KHgAs
Band gap: 0.14 eV

potassium triniobate
Band gap: 3.7 eV